Experimental results

FePdSb6 (Im-3) by measurement -> unit cell a = 9.206 Å